Consider PbBi2Se4, which has a band gap of around 0.32 eV. NbPbS3 is a metallic conductor, and has no band gap. Bi2Pb is a metallic conductor, and has no band gap. PbTe0.65Se0.35 has a 0.3 eV band gap. The band gap in Pb0.88Ge0.12Se amounts to 0.28 eV. The valence and conduction bands of PbTe0.45Se0.35S0.2 are separated by around 0.34 eV.